Table 5. Band gap of some solids
Material	Eg (eV)
LiSrAlF6	10.4
LaS0.254Se0.746F	2.28
KNiF3	6.2
RbCdCO3F	5.35
BaZnBO3F	5.56
ZnF2	7.0
LaS0.813Se0.187F	2.53
CdF2	8.0
Ba2SnS3F2	3.21
CsIO2F2	4.5